Table 1. Band gap of some solids
Material	$E_g$ (eV)
Hg2GeTe4	0.4
UCo2Ge2	0
Ca3Al2Ge3O12	6.0
GePdYb	0